Ca2GeGa2S6O has a wider band gap (3.15 eV) than Fe2O3 (2.2 eV). Li2GeTeO6 is a wide-gap material with a band gap of around 4.65 eV. For NaMnPO4, the band gap is 5.18 eV. It takes around 5.25 eV to lift an electron across the band gap of Ba3Si6O12N2. KCa2Nb3O10 (E_g = 3.5 eV) is a wide-gap material. LuFeO3 exhibits a band gap of around 2.06 eV. Another example is Sr2Ni0.2Zn0.8TeO6, with a band gap of 4.05 eV. With a band gap of 0.5 eV, LuFe2O4 is a semiconductor. What is the band gap of YbVO4? It is 3.79 eV.